Laboratory data

By experiment, one obtains for C2HN2 (P21, 100 K) a unit cell of 11.17 Å³ per atom.